The band gap is 4.3 eV for La2TeO6 and 0 eV for LaMg.